Experimental results

BaF2 (Fm-3m, at 632.8 nm): Piezo-optic constant q12 at 632.8 nm: change of 1/n^2 for light polarised across the stress, per unit uniaxial stress along [001] (tension positive) | experimental | value 2.07 1e-12 1/Pa